Zn0.11Cd0.89Se ($E_g$ = 1.82 eV) is a semiconductor.

ZnGeN2 is a wide-gap material. Its band gap is 3.3 eV.

Li0.1Zn0.9Ge1.1Ga0.9N3 is a wide-gap material whose band gap is approximately 3.1 eV.

ZrZn2 is a metallic conductor, and has no band gap.